Measured properties

composition, source, value [GPa]
"AgInTe2 (I-42d, powder): Approximate pressure at which chalcopyrite (I-42d) AgInTe2 transforms on compression to a high-pressure phase with a non-cubic indium site (consistent with Cmcm; not identified as R3m or P-4m2), marked by a jump in the 115In quadrupole frequency", lab-measured, 3